Er₃GaS₆ (E_g = 3.08 eV) is a wide-gap material. The accepted value for the forbidden gap of AgCdAsS₃ is 2.2 eV. The accepted value for the forbidden gap of Sr₂SnS₃F₂ is 3.06 eV. The conduction band of Tl₄SiS₄ lies 2.2 eV above its valence band. For beryllium sulfide, E_g = 5.5 eV. TmMo₆S₈ is metallic, so its forbidden gap is 0 eV. CrTa₃S₆ has no forbidden gap: it is a metal. BaCu₃InS₄ is a semiconductor. Its forbidden gap is 2.02 eV. Na₂Ga₂SnS₆ is characterized by a forbidden gap of 2.29 eV. Take the forbidden gap of copper cadmium tin sulphide (Cu₂CdSnS₄) to be 1.38 eV.